CdIn2Se4 (α)
Energy gap: 1.51 eV

Mg2In
Energy gap: 0 eV

Bi3In5
Energy gap: 0 eV

indium monobromide
Energy gap: 2.13 eV

barium indium oxide (Ba2In2O5)
Energy gap: 2.94 eV

zinc indium selenide
Energy gap: 1.82 eV